Forbidden gap
- Li₃PO₄: 8.0 eV
- LaZnPO: 1.5 eV
- LaVO₄: 3.5 eV
- Zn0.4Mg0.6WO4: 4.76 eV
- C₃₀H₃₈N₂O₂S₂: 2.52 eV
- PrFeO₃: 1.99 eV